Reported measurements

Q: What unit cell has been measured for VF3 (R-3c)?
A: a = 5.17 Å, c = 13.44 Å, 13.0 Å³ per atom.

Task: give the experimental result for FeSn2 (I4/mcm, 295 K).
Answer: unit cell a = 6.53 Å

Task: give the experimental result for Pd2.672Au0.480Sn0.848 (Pm-3m).
Answer: unit cell a = 3.99 Å

Q: What unit cell has been measured for Sm2.25Gd0.75S4 (I-43d, 295 K)?
A: a = 8.53 Å.

Q: What unit cell has been measured for La5Re3NiO16 (P-1, powder)?
A: c = 10.17 Å.

Q: What unit cell has been measured for GdGa1.23Si0.77 (I41/amd, 120 K)?
A: c = 14.3 Å.

Task: give the experimental result for Ca0.4Fe0.6O (Fm-3m).
Answer: unit cell a = 4.5 Å

Task: give the experimental result for LaTiO3 (Pm-3m).
Answer: unit cell a = 3.92 Å, 12.0 Å³ per atom

Q: What unit cell has been measured for AgH5C4N2 (P21/c, 100 K)?
A: 10.3 Å³ per atom.

Task: give the experimental result for Sc1.385Y0.223Fe0.113Zr0.102Mn0.054Yb0.038Mg0.024Dy0.015Hf0.014Ca0.011Er0.008Lu0.007Tm0.001Si1.958Al0.051O7 (C2/m).
Answer: unit cell c = 4.7 Å

Task: give the experimental result for Ag2NiInF7 (Imma, powder).
Answer: unit cell a = 7.5 Å, b = 10.62 Å, c = 7.82 Å

Q: What unit cell has been measured for Ba0.5Sr1.5ZnWO6 (I4/m)?
A: a = 5.67 Å, c = 8.02 Å.